{"formula": "BaLuFeCuO5 (P4mm, powder)", "source": "measured", "unit cell": "a = 3.86 Å, c = 7.65 Å"}
{"formula": "RuIn2.975Zn0.025 (P42/mnm, doped)", "source": "measured", "unit cell": "a = 7 Å, c = 7.25 Å"}
{"formula": "C7H5N3O6 (P-1, 293 K)", "source": "measured", "unit cell": "11.0 Å³ per atom"}
{"formula": "Ni2MnIn0.5Fe0.5 (I4/mmm, tetragonal, 300 K)", "source": "measured", "unit cell": "a = 4.27 Å, c = 5.76 Å"}
{"formula": "H10C4N8O3 (P-1, 113 K)", "source": "measured", "unit cell": "8.5 Å³ per atom"}
{"formula": "PtPb2O4 (Pbam)", "source": "measured", "unit cell": "a = 7.94 Å, b = 9.12 Å, c = 6.31 Å, 16.3 Å³ per atom"}
{"formula": "YCu (Pnma)", "source": "measured", "unit cell": "c = 5.4 Å"}
{"formula": "NaYTe4O10 (P42/nbc, 298 K)", "source": "measured", "unit cell": "a = 8.93 Å, c = 13.49 Å, 16.8 Å³ per atom"}
{"formula": "LaNi5 (P6/mmm)", "source": "measured", "unit cell": "a = 4.96 Å, c = 4.01 Å, 14.2 Å³ per atom"}
{"formula": "SiH12C2N6F6 (C2/m, 293 K)", "source": "measured", "unit cell": "9.5 Å³ per atom"}
{"formula": "Zr5Si3 (P63/mcm)", "source": "measured", "unit cell": "c = 5.56 Å"}
{"formula": "Zr(MnGe)6 (P6/mmm, powder)", "source": "measured", "unit cell": "a = 5.16 Å, c = 8.13 Å"}
{"formula": "V4P2C (P-62m)", "source": "measured", "unit cell": "a = 9.57 Å, c = 3.17 Å"}
{"formula": "C6H8O5 (P2/c, 203 K)", "source": "measured", "unit cell": "8.5 Å³ per atom"}
{"formula": "LuRh2 (Fd-3m)", "source": "measured", "unit cell": "a = 7.42 Å, 17.0 Å³ per atom"}
{"formula": "Hf (P63/mmc)", "source": "measured", "unit cell": "a = 3.2 Å, c = 5.06 Å, 22.4 Å³ per atom"}
{"formula": "PuSn3 (Pm-3m)", "source": "measured", "unit cell": "a = 4.63 Å, 24.8 Å³ per atom"}
{"formula": "Li2ReO3 (R3c)", "source": "measured", "unit cell": "a = 4.97 Å, c = 14.79 Å, 8.8 Å³ per atom"}
{"formula": "H2C2O (P21, 226 K)", "source": "measured", "unit cell": "10.7 Å³ per atom"}
{"formula": "ZrGeO4 (I41/a)", "source": "measured", "unit cell": "a = 4.87 Å, c = 10.55 Å, 10.4 Å³ per atom"}
{"formula": "C2H3N (P-1, 183 K)", "source": "measured", "unit cell": "9.9 Å³ per atom"}
{"formula": "SmAuAs2 (P4/nmm, powder)", "source": "measured", "unit cell": "a = 4.04 Å, c = 10.17 Å"}
{"formula": "Mo3.06Ir0.94 (Pm-3n, 293 K)", "source": "measured", "unit cell": "a = 4.97 Å"}
{"formula": "V2Pb2O7 (P21/c)", "source": "measured", "unit cell": "14.9 Å³ per atom"}
{"formula": "TaAgS3 (Cmc21)", "source": "measured", "unit cell": "a = 3.38 Å, b = 14.06 Å, c = 7.75 Å, 18.4 Å³ per atom"}
{"formula": "Tm5Pd2In4 (Pbam, powder, 295 K)", "source": "measured", "unit cell": "a = 17.93 Å, b = 7.93 Å, c = 3.58 Å"}
{"formula": "BaZnF4 (Cmc21, 200 K)", "source": "measured", "unit cell": "a = 4.2 Å, b = 14.55 Å, c = 5.84 Å, 14.9 Å³ per atom"}
{"formula": "Pb0.99Cr0.01Se (Fm-3m)", "source": "measured", "unit cell": "a = 6.11 Å"}
{"formula": "H7C5I3N2 (P-1, 100 K)", "source": "measured", "unit cell": "15.9 Å³ per atom"}
{"formula": "K2Li4UO6 (P-3m1)", "source": "measured", "unit cell": "a = 6.19 Å, c = 5.34 Å"}
{"formula": "KTa0.67Nb0.33O3 (Pm-3m)", "source": "measured", "unit cell": "a = 3.99 Å"}
{"formula": "Li4AlSbO6 (C2/c, 298 K)", "source": "measured", "unit cell": "a = 5.04 Å, b = 8.71 Å, c = 9.73 Å"}